Values from experiment

## GeO2 (P3121, 295 K): Piezoelectric coefficient d11 of quartz-type GeO2 at room temperature: electric polarisation along a twofold <11-20> (X) axis per unit uniaxial stress along that same axis, in the small-stress limit. Magnitude (uncertainty 0.2 pC/N); the polarisation reverses between tension and compression
Experimental results
value: 5.7 pC/N